Some typical values of the band gap are 2.8 eV for scandium sesquisulfide (Sc₂S₃), 3.09 eV for Ba₃Sc₂Cu₂Se₂O₅, 2.4 eV for Sr₃Sc₂Ag₂Se₂O₅ and 2.95 eV for Sr₂ScO₃CuSe.